Values from experiment

By experiment, one obtains for K2V3O8 (P4bm, ab-plane reflectance with Kramers-Kronig analysis, in the basal plane) an optical gap of 0.5 eV.

Measurements on PtSe2 (P-3m1, few layer, 2 layers, 1T, spectroscopic ellipsometry, 4.5 K) yield an optical gap of 0.83 eV.

Measurements on Zn0.9Al0.05Hf0.05O (P63mc, doped, wurtzite, optical transmission, 300 K) yield an optical gap of 3.62 eV.

By experiment, one obtains for K2La2Ti3O10 (I4/mmm, at an unstated temperature, by diffuse reflectance, on a powder) an optical gap of 3.43 eV.

Measurements on BiI3 (R-3, UV-Vis) yield an optical gap of 1.68 eV.

Measurements on P (Cmce, nanostructure, 2 layers, polarised reflectance, 77 K) yield an optical gap of 1.15 eV.

By experiment, one obtains for K3Th2Cu3S7 (Cmcm, at an unstated temperature, by optical spectroscopy) an optical gap of 2.49 eV.

Measurements on Cu2WS4 (I-42m, roughly, at an unstated temperature, by diffuse reflectance, on a powder) yield an optical gap of 2.1 eV.

Measurements on Rb2TiCu2S4 (P42/mcm, at an unstated temperature, from optical measurements) yield an optical gap of 2.19 eV.